Cu0.11Li0.89GaO2 is a semiconductor with a bandgap of about 3.0 eV.

LiNiO₂'s bandgap is about 0.4 eV.